The accepted value for the band gap of RbGeCl3 is 3.9 eV. For Cs2SnCl5.77Br0.23, E_g = 4.63 eV. How wide is the band gap in Sb4Cl2O5? It's approximately 3.4 eV. For CuAlBr2Cl2, E_g = 4.39 eV. BiSCl is a semiconductor whose band gap is 1.89 eV. The band gap of CsAgCl2 is 4.17 eV. Rb4CuSb2Cl12 is known to have a band gap of about 0.9 eV. La3WO6Cl3 is known to have a band gap of 3.84 eV. The conduction band of CsPbBr2.1Cl0.9 lies 2.47 eV above its valence band. It takes approximately 8.7 eV to lift an electron across the band gap of NaCl.